NiP2Pb2O8 (P21/c, 293 K) | experimental | unit cell 13.26 Å³ per atom
NaBiS2 (Fm-3m) | experimental | unit cell a = 5.76 Å
CuC6N8H12Cl2 (P21/c, 298 K) | experimental | unit cell 10.77 Å³ per atom
C5H3NS5Cl2 (P-1, 298 K) | experimental | unit cell 17.06 Å³ per atom
AsS (P21/c, 293 K) | experimental | unit cell 24.98 Å³ per atom
CaAg0.33Zn0.67 (P21/m) | experimental | unit cell a = 6.104 Å, b = 4.485 Å, c = 11.957 Å
NdCrO3 (Pnma) | experimental | unit cell a = 5.478 Å, b = 7.694 Å, c = 5.425 Å, 11.43 Å³ per atom
LiZnP3O9 (P212121, 296 K) | experimental | unit cell a = 8.33 Å, b = 8.52 Å, c = 8.635 Å, 10.94 Å³ per atom
C12H8Cl2MnN4Se2 (P-1, 100 K) | experimental | unit cell 12.43 Å³ per atom
YbZnCu4 (F-43m) | experimental | unit cell a = 7.046 Å
CsLaCdTe3 (Cmcm, 293 K) | experimental | unit cell a = 4.639 Å, b = 16.702 Å, c = 12.168 Å, 39.28 Å³ per atom
LaFeGe3 (I4mm, 295 K) | experimental | unit cell a = 4.366 Å, c = 9.973 Å, 19.01 Å³ per atom
CaAl2Si2H4O10 (Pnma, 233 K) | experimental | unit cell a = 13.113 Å, b = 5.852 Å, c = 8.777 Å, 8.86 Å³ per atom
CuH4C3IN (P-1, 298 K) | experimental | unit cell 13.30 Å³ per atom
LuB2 (P6/mmm) | experimental | unit cell a = 3.244 Å, c = 3.706 Å, 11.26 Å³ per atom
EuMnBi2 (I4/mmm, tetragonal SrZnBi2 (SrMnBi2) structure type, 173 K) | experimental | unit cell a = 4.534 Å, c = 22.427 Å